Forbidden gap
- YAB (YAl3(BO3)4): 7.5 eV
- zinc oxide: 3.35 eV